According to lab measurements, Sr2CdAs2 (Cmc21) has a unit cell of a = 4.446 Å, b = 16.904 Å, c = 7.588 Å.
According to lab measurements, La3Pd4Ge4 (Immm) has a unit cell of a = 4.229 Å, b = 4.382 Å, c = 25.011 Å.
According to lab measurements, Li2TeS3 (P21/c, 293 K) has a unit cell of c = 7.907 Å.
According to lab measurements, SrCo1.2Ni0.8As2 (I4/mmm) has a unit cell of a = 4.028 Å, c = 11.181 Å.
In the laboratory, Pd0.90Rh0.10 (Fm-3m) shows a unit cell of a = 3.882 Å.
According to lab measurements, Dy2FeCoO6 (Pnma) has a unit cell of a = 5.505 Å, b = 7.504 Å, c = 5.239 Å.
According to lab measurements, In0.914Ag0.088Pd0.998 (Pm-3m) has a unit cell of a = 3.24 Å.
In the laboratory, LaAl2BOs2 (P4/mmm) shows a unit cell of a = 4.207 Å, c = 5.634 Å.
In the laboratory, CuH10C5O6 (P21, 294 K) shows a unit cell of 8.63 Å³ per atom.
According to lab measurements, NdFe3B4O12 (R32) has a unit cell of a = 9.578 Å, c = 7.605 Å, 10.07 Å³ per atom.
According to lab measurements, Sr4Al6SO12 (I-43m, powder) has a unit cell of a = 9.257 Å.
According to lab measurements, Ca0.7283Mn0.02Gd0.1678Mo0.7483W0.2517O4 (I41/a, tetragonal scheelite) has a unit cell of c = 11.417 Å.
In the laboratory, CeRhSi2 (Cmcm, powder, orthorhombic CeNiSi2-type, Cmcm setting) shows a unit cell of a = 4.261 Å, b = 16.747 Å, c = 4.175 Å.
According to lab measurements, Zr7Ni10 (Pbca) has a unit cell of a = 9.21 Å, b = 9.325 Å, c = 12.497 Å, 15.78 Å³ per atom.
In the laboratory, CaMn2Be3Si3O12 (P21/c) shows a unit cell of 10.32 Å³ per atom.
In the laboratory, PdS (P42/m) shows a unit cell of a = 6.429 Å, c = 6.608 Å, 17.07 Å³ per atom.
In the laboratory, Ta0.951W0.049 (Im-3m) shows a unit cell of a = 3.3 Å.
In the laboratory, BaCoS2 (Cmme, orthorhombic Cmma) shows a unit cell of a = 6.488 Å, b = 6.439 Å.
In the laboratory, SnGeTe2 (R3m) shows a unit cell of c = 10.783 Å.
According to lab measurements, Cs3NpCl4O2 (C2/c) has a unit cell of 31.91 Å³ per atom.
In the laboratory, KH2PO4 (I-42d, tetragonal paraelectric) shows a unit cell of a = 7.45 Å.
According to lab measurements, Ca2B3H13O13 (P-1) has a unit cell of 8.11 Å³ per atom.
In the laboratory, Ge2Pt3 (Pnma) shows a unit cell of a = 12.24 Å, b = 7.549 Å, c = 6.854 Å, 15.83 Å³ per atom.
In the laboratory, Sc3Ga2 (I4/mcm) shows a unit cell of a = 10.767 Å, c = 14.045 Å, 20.35 Å³ per atom.
According to lab measurements, Ba2P2O7 (Pnma, 298 K) has a unit cell of a = 9.284 Å, b = 5.611 Å, c = 13.796 Å, 16.33 Å³ per atom.
In the laboratory, V0.5Mo0.5N0.55 (Fm-3m) shows a unit cell of a = 4.12 Å.
According to lab measurements, As1.088Sb0.912O3 (P21/c) has a unit cell of a = 4.576 Å, b = 13.129 Å.
According to lab measurements, C9H8N4 (P42/n, 130 K) has a unit cell of a = 8.358 Å, c = 6.7 Å, 11.15 Å³ per atom.
According to lab measurements, C9H5Cl (P-1, 293 K) has a unit cell of 10.80 Å³ per atom.
In the laboratory, LaNi5Sn (P63/mmc) shows a unit cell of a = 4.958 Å.
In the laboratory, Ba2FeReO6 (Fm-3m, powder) shows a unit cell of a = 8.052 Å.
According to lab measurements, Cs3Cr2Cl9 (P63/mmc) has a unit cell of a = 7.22 Å, c = 17.93 Å, 28.91 Å³ per atom.